Experimental results

According to lab measurements, In2Se3 (R3m, 298.15 K) has a standard entropy of 203.1 J/(mol K).
In the laboratory, LiBO2 (P21/c, 298.15 K) shows a standard entropy of 51.52 J/(mol K).
According to lab measurements, PtTe (R-3m, 298.15 K) has a standard entropy of 81.22 J/(mol K).
According to lab measurements, C (P63/mmc, 298.15 K) has a standard entropy of 5.74 J/(mol K).
According to lab measurements, SiO2 (C2/c, coesite, 298.15 K) has a standard entropy of 40.35 J/(mol K).
According to lab measurements, Y0.142857B0.857143 (Pm-3m, 300 K) has a standard entropy of 13.5 J/(mol K).
In the laboratory, BeSO4 (I-4, 298.15 K) shows a standard entropy of 77.88 J/(mol K).
In the laboratory, CsClO4 (Pnma, 298.15 K) shows a standard entropy of 175.1 J/(mol K).
According to lab measurements, VCl3 (R-3, 298.15 K) has a standard entropy of 131 J/(mol K).
According to lab measurements, CrSb2 (Pnnm, 298.15 K) has a standard entropy of 115 J/(mol K).
In the laboratory, Bi2O3 (P21/c, 298.15 K) shows a standard entropy of 150 J/(mol K).
In the laboratory, Li2SiO3 (Cmc21, 298.15 K) shows a standard entropy of 79.8 J/(mol K).
In the laboratory, TlAgTe (Pnma, give or take 2, the lower of two values that differ by 6%, at 298 K, by electromotive force measurements) shows a standard entropy of 169 J/(mol K).
According to lab measurements, Ba2TiO4 (P21/c, 298.16 K) has a standard entropy of 196.6 J/(mol K).
According to lab measurements, MgAl2O4 (Fd-3m, powder, spinel, 298 K) has a standard entropy of 80.57 J/(mol K).
According to lab measurements, TlAgSe (Pnma, 298 K) has a standard entropy of 173.9 J/(mol K).
According to lab measurements, La (P63/mmc, 298.15 K) has a standard entropy of 56.9 J/(mol K).
According to lab measurements, AgNO3 (Pbca, 298.15 K) has a standard entropy of 140.9 J/(mol K).
In the laboratory, Nd(HO)3 (P63/m, 298.15 K) shows a standard entropy of 129.9 J/(mol K).
According to lab measurements, Ta (Im-3m, 298.15 K) has a standard entropy of 41.5 J/(mol K).
In the laboratory, BiSI (Pnma, powder, 298 K) shows a standard entropy of 138.8 J/(mol K).
According to lab measurements, AlH3 (R-3c, 298.15 K) has a standard entropy of 30 J/(mol K).
In the laboratory, GaS (P63/mmc, 298 K) shows a standard entropy of 57.1 J/(mol K).
In the laboratory, Cu0.75Au0.25 (Pm-3m, 298.15 K) shows a standard entropy of 37.15 J/(mol K).